The band-gap energy is 2.23 eV for RbBiGeS4, 1.5 eV for copper iron tin sulphide, 0.65 eV for PdSSe, 2.1 eV for Tl4GeS4, 2.0 eV for La5Cu6O4S7 and 2.0 eV for manganese disulphide (MnS2).